Bandgap
- InBr: 2.13 eV
- AuIn: 0 eV
- BaIn₂O₄: 2.8 eV
- InN: 0.7 eV
- URhIn₅: 0 eV
- Ba₅In₄Te₄S₇: 2.13 eV
- In1.2Ga0.8HgSe4: 1.79 eV
- U₂Pt₂In: 0 eV
- CePt₂In₇: 0 eV
- Ba₂BiInS₅: 1.55 eV